MoAl2 is a metallic conductor, and has no bandgap. The valence and conduction bands of MgAl2S4 are separated by 4.14 eV.